## C4H7O6N7 (P-1, 173 K)
Measured results
unit cell: 10.32 Å³ per atom

## C4H7O3N3 (P21/c, 173 K)
Measured results
unit cell: 9.28 Å³ per atom

## LaMnO3 (Pnma)
Measured results
unit cell: a = 5.679 Å, b = 7.703 Å, c = 5.541 Å, 12.12 Å³ per atom

## KUF6 (C2/m, 100 K)
Measured results
unit cell: c = 5.566 Å

## In0.98Cd0.02 (I4/mmm)
Measured results
unit cell: c = 4.907 Å

## CaH2O2 (P-3m1)
Measured results
unit cell: a = 3.596 Å, c = 4.928 Å, 11.04 Å³ per atom

## EuMg5 (P63/mmc)
Measured results
unit cell: a = 10.412 Å, c = 10.762 Å, 28.07 Å³ per atom

## V0.33Ta0.67Se2 (P-3m1)
Measured results
unit cell: c = 6.15 Å

## GdSeF (P4/nmm, powder)
Measured results
unit cell: a = 3.93 Å

## H10PdC6S4 (P4/n, 293 K)
Measured results
unit cell: a = 13.089 Å, c = 6.164 Å, 12.57 Å³ per atom

## CsNdNb2O7 (Pmc21)
Measured results
unit cell: a = 11.169 Å, b = 5.447 Å, c = 5.472 Å, 15.13 Å³ per atom

## Nb5Cu4Si4 (I4/m)
Measured results
unit cell: a = 10.191 Å, c = 3.6 Å, 14.38 Å³ per atom

## BaMnF4 (Cmc21, 296 K)
Measured results
unit cell: a = 4.237 Å, b = 15.17 Å, c = 6.021 Å, 16.13 Å³ per atom

## Co2MnAl (Fm-3m, polycrystal)
Measured results
unit cell: a = 5.754 Å

## NaMnPO4 (Pnma)
Measured results
unit cell: a = 9.088 Å, b = 6.904 Å, c = 5.113 Å, 11.46 Å³ per atom

## La0.7Pb0.3MnO3 (R-3c)
Measured results
unit cell: a = 5.504 Å, c = 13.334 Å

## Mo3S3Br (R-3)
Measured results
unit cell: a = 9.545 Å, c = 10.357 Å, 19.46 Å³ per atom

## TbO (Fm-3m, film, 10 nm, in the basal plane)
Measured results
unit cell: a = 4.9 Å

## Yb3H8 (P-31m)
Measured results
unit cell: a = 6.34 Å, c = 9.001 Å, 9.50 Å³ per atom

## C32H40N2S2 (P-1, 100 K)
Measured results
unit cell: b = 11.088 Å

## K6Fe2O5 (C2/m)
Measured results
unit cell: a = 6.912 Å, b = 11.427 Å, c = 6.655 Å

## LiMg2H7Ru (P63/mmc)
Measured results
unit cell: a = 4.7 Å, c = 10.667 Å, 9.28 Å³ per atom

## CaH6C2N4O4 (P21/c)
Measured results
unit cell: 9.76 Å³ per atom

## GdS1.01O0.015 (Fm-3m)
Measured results
unit cell: a = 5.574 Å